Th₃Al₂ is metallic, so its bandgap is 0 eV.

ThAsSe is a metal ($E_g$ = 0 eV).

The bandgap in Th₃As₄ amounts to 0.43 eV.

Ba₂ThS₆ is a semiconductor. Its bandgap is about 2.46 eV.

For ThTl₃, the bandgap is zero.

Co₃Th₇ is a metal, with no bandgap.